For CuCo2S4, the bandgap is zero.

Co2O3 is characterized by a bandgap of 1.8 eV.

The bandgap of Co3B is 0 eV, as it is metallic.

Ba2CoO2Ag2Se2 has a wider bandgap (1.49 eV) than CoSb2 (0.17 eV).

CoHf2 has no bandgap: it is a metal.

CoBi3 is a metal, with no bandgap.

Pd0.5Co0.5 has a bandgap of 0 eV. It is a metal.

The bandgap in Co2GeO4 amounts to 3.16 eV.

Y2Co17 is a metal, with no bandgap.